Measured properties

compound & method & saturation moment per atom [μB] \\
\hline
Ni2MnSn (Fm-3m, L2_1 Heusler, 3 K) & experiment & 1 \\
EuCuAs (P63/mmc, hexagonal BeZrSi-type, 2 K) & experiment & 2.353 \\
NbGaCo2 (Fm-3m, 10 K) & experiment & 0.4475 \\
Fe (Im-3m, bcc) & experiment & 2.2 \\
URh6Ge4 (P-6m2, 2 K) & experiment & 0.1264 \\
GaFe3Te2 (P63/mmc, 3 K) & experiment & 0.8403 \\
Co3(SnS)2 (R-3m, 50 K) & experiment & 0.1412 \\
SmRh6Ge4 (P-6m2, 0.4 K) & experiment & 0.03091 \\
Mn5Si0.1P0.9B2 (I4/mcm, 5 K) & experiment & 0.6887 \\
UCoAs2 (P4/nmm) & experiment & 0.45 \\
Mn3As2 (C2/m) & experiment & 0.1938 \\
Co2FeSi (Fm-3m, powder, 4.2 K) & experiment & 1.482 \\
CePd2P2 (I4/mmm, ThCr2Si2-type tetragonal, 2 K) & experiment & 0.328 \\
Co2B (I4/mcm) & experiment & 0.5222 \\
Fe3.125Co0.175Ge (P63/mmc, 5 K) & experiment & 1.554 \\
NdBeSi0.5O3.5 (P-421m, 2 K) & experiment & 0.2033 \\
MnAlCoNi (Fm-3m, polycrystal) & experiment & 1.222 \\
SmRh2 (Fd-3m, polycrystal, 2 K) & experiment & 0.11 \\
Fe57Co29Ni14 (Im-3m, 300 K) & experiment & 2.148 \\
MnSi0.856Ge0.144 (P213, 5 K) & experiment & 0.217 \\
Gd2CrSbO7 (Fd-3m, 1.8 K) & experiment & 1.527 \\
Fe2.5V0.5Ge (Fm-3m, cubic L21 Heusler, 5 K) & experiment & 0.66 \\
Co1.25FeTi0.75Al (Fm-3m, 10 K) & experiment & 0.3725 \\
DyInCo4 (F-43m, 5 K) & experiment & 0.9283 \\